PbGa6Te10 (P3221, polycrystal, 298 K) | measured | thermal conductivity 0.59 W/(m K)
LiGaS2 (Pna21, along a, 296.5 K) | measured | thermal conductivity 8.44 W/(m K)
LiAlO2 (P41212, 300 K) | measured | thermal conductivity 13.5 W/(m K)
MgCO3 (R-3c, polycrystal, 99% dense, 308 K) | measured | thermal conductivity 7.95 W/(m K)
Bi2S3 (Pnma, polycrystal, along b, 295 K) | measured | thermal conductivity 1.3 W/(m K)
In4Se3 (Pnnm, polycrystal, subtracted, 323 K) | measured | thermal conductivity 0.84 W/(m K)
GeTe (R3m, polycrystal, subtracted, 295 K) | measured | thermal conductivity 1.75 W/(m K)
Fe2Ge3 (P-4c2, along c, 300 K) | measured | thermal conductivity 1.9 W/(m K)
RuSb2Te (Im-3, subtracted, 295 K) | measured | thermal conductivity 2.8 W/(m K)
Sr2TiO4 (I4/mmm, film, 200 nm, along c, 295 K) | measured | thermal conductivity 2.9 W/(m K)
Hg0.76Cd0.24Te (F-43m, 298 K) | measured | thermal conductivity 1.01 W/(m K)
CuInTe2 (I-42d, polycrystal, subtracted, 295 K) | measured | thermal conductivity 5.64 W/(m K)
TlAgSe (Pnma, polycrystal, 300 K) | measured | thermal conductivity 0.29 W/(m K)
SiO2 (P42/mnm, 295 K) | measured | thermal conductivity 80 W/(m K)
Yb2SiO5 (C2/c, polycrystal, 295 K) | measured | thermal conductivity 1.23 W/(m K)
FeO (Fm-3m, polycrystal, 298 K) | measured | thermal conductivity 2.3 W/(m K)